Measured properties

Experiments find that BaTeH2(OF2)2 (Pmn21, 300 K) has a unit cell of a = 7.501 Å, b = 8.652 Å, c = 4.214 Å.

Experiments find that Rb2UBr6 (P4/mnc, powder, tetragonal, distorted K2PtCl6 type, 300 K) has a unit cell of a = 7.745 Å, c = 11.064 Å.

Experiment gives Rb2MnS2 (Ibam) a unit cell of a = 7.119 Å, b = 13.14 Å, c = 6.295 Å, 29.44 Å³ per atom.

Experiment gives BaSr4Ta4O15 (P-3m1) a unit cell of a = 5.69 Å, c = 11.64 Å.

Experiment gives CrUO4 (Pbcn, powder) a unit cell of a = 4.875 Å.

Experiment gives RuP4 (P-1) a unit cell of a = 4.713 Å.

Experiments find that Ca5Ge3O11 (P-1) has a unit cell of c = 10.998 Å.

Experiments find that RbSmMo2O8 (Pbcn, 300 K) has a unit cell of a = 5.143 Å, b = 18.82 Å, c = 8.164 Å, 16.46 Å³ per atom.

Experiments find that N3H13Zn2C6P2O11 (P-1, 293 K) has a unit cell of 9.92 Å³ per atom.

Experiments find that LiMgAs (F-43m, powder, cubic MgAgAs type (C1b, half-Heusler)) has a unit cell of a = 6.183 Å.

Experiment gives RbTeAu (P63/mmc) a unit cell of a = 4.681 Å, c = 10.375 Å, 32.81 Å³ per atom.

Experiments find that Rb2PdI6 (Pnma) has a unit cell of a = 7.982 Å, b = 12.267 Å, c = 14.599 Å, 39.71 Å³ per atom.

Experiments find that LiGa (Fd-3m) has a unit cell of a = 6.169 Å, 14.67 Å³ per atom.

Experiment gives H8C5N2O2 (P21/c, 150 K) a unit cell of 9.21 Å³ per atom.

Experiment gives PdTe0.67Bi0.33 (P63/mmc, 295 K) a unit cell of a = 4.178 Å, c = 5.673 Å.

Experiments find that H4C4SNClO (P21/c, 173 K) has a unit cell of 12.77 Å³ per atom.

Experiments find that Bi2Ir2O7 (Fd-3m, powder, cubic pyrochlore) has a unit cell of a = 10.325 Å.

Experiment gives Y2O3 (C2/m, powder) a unit cell of a = 13.892 Å, b = 3.494 Å, c = 8.614 Å.

Experiments find that Ag3As0.9276Sb0.0724S3 (R3c, 299 K) has a unit cell of a = 10.843 Å, c = 8.693 Å.

Experiments find that LuP3O9 (Cc, 293 K) has a unit cell of 14.19 Å³ per atom.

Experiment gives LaTiO3 (Pnma) a unit cell of a = 5.616 Å, b = 7.915 Å, c = 5.634 Å, 12.52 Å³ per atom.

Experiment gives ZnSiO3 (Pbca) a unit cell of a = 5.278 Å, b = 18.204 Å, c = 9.087 Å, 10.91 Å³ per atom.

Experiment gives Sr2I2O (Ibam, 173 K) a unit cell of a = 7.412 Å, b = 12.955 Å, c = 6.475 Å, 31.09 Å³ per atom.

Experiments find that TaAlO4 (C2/m) has a unit cell of 11.73 Å³ per atom.

Experiments find that MnGa2H16C4S4N4 (C2/c, 293 K) has a unit cell of 10.94 Å³ per atom.

Experiment gives In5Se5Br (Pmn21) a unit cell of a = 4.093 Å, b = 9.333 Å, c = 15.251 Å, 26.48 Å³ per atom.

Experiment gives SrCd (Pm-3m) a unit cell of a = 4.003 Å, 32.07 Å³ per atom.

Experiment gives Nb2NiO6 (Pbcn) a unit cell of a = 14.022 Å, b = 5.675 Å, c = 5.015 Å, 11.09 Å³ per atom.

Experiment gives BaMg4Ge3 (P4/mmm) a unit cell of c = 8.746 Å.

Experiments find that FeMn1.9O4 (Fd-3m) has a unit cell of a = 8.52 Å.

Experiments find that TaB1.92 (P6/mmm, 300 K) has a unit cell of a = 3.097 Å, c = 3.226 Å.

Experiments find that NaMgH4SO6F (P21/m) has a unit cell of 9.78 Å³ per atom.